Band gap
- IrOs3: 0 eV
- UIrSi3: 0 eV